Ge38Sb8I8 has a 1.16 eV energy gap.

PbSb2S4 has an energy gap of around 1.13 eV.

La3Sb4Au3 and Ga0.75In0.25Sb have energy gaps of 0.15 and 0.5 eV, respectively.

PbSbO2I is known to have an energy gap of around 2.48 eV.

The energy gap of Nb3Sb is 0 eV, as it is metallic.